CdAs2 is a semiconductor whose band gap is approximately 1.0 eV.

How wide is the band gap in BaMn2As2? It's around 0.86 eV.